Measured properties

composition, source, value [mJ/m^2]
"CoNiCrFe (Fm-3m, face-centred cubic solid solution, 300 K): stacking fault energy from TEM", lab-measured, 27